HfZr2 is a metal (Eg = 0 eV).

HfMo2 is a metallic conductor, and has no band gap.

How wide is the band gap in BaHf0.331Zr0.669S3? It's about 1.88 eV.

Take the band gap of neodymium hafnate to be about 5.0 eV.

What is the band gap of BaHf0.45Zr0.55S3? It is about 1.88 eV.

For Hf3Co(CuS4)2, Eg = 0.22 eV.

The band gap of Hf0.75Nb0.25 is 0 eV, as it is metallic.

The band gap in HfS0.4Se1.6 amounts to around 1.35 eV.

CsHf0.5W1.5O6 is a wide-gap material whose band gap is approximately 3.5 eV.

Hf3Ge is a metal (Eg = 0 eV).